Task: give the experimental result for YPd3 (Pm-3m).
Answer: unit cell a = 4.068 Å, 16.83 Å³ per atom

Q: What unit cell has been measured for EuAu4Cd2 (I4/mmm)?
A: c = 5.532 Å.